The gap is 2.0 eV for triboron silicide, 0 eV for titanium disilicide, 1.3 eV for Cu2ZnSn0.8Si0.2Se4, 2.92 eV for Ce₃I(SiS₄)₂, 0 eV for NbReSi and 5.0 eV for Si₂Al₄O₄N₄.